Consider Li2BaSiSe4, which has a gap of 2.47 eV. CeSbSe2O's gap is 0.6 eV. Cd3Se3O10 is a wide-gap material with a gap of 4.39 eV. Rb4Pb(PSe4)2 is characterized by a gap of approximately 2.22 eV.